Take the bandgap of BiOBr0.125I0.875 to be 1.75 eV. NaH₄C₃N₃O₄ has a bandgap of around 5.06 eV. Another example is BaTaO₂N, with a bandgap of approximately 1.8 eV. How wide is the bandgap in InOOH? It's approximately 3.7 eV. The bandgap in YOF amounts to around 7.2 eV. The accepted value for the bandgap of Cd₃Se₃O₁₀ is 4.39 eV.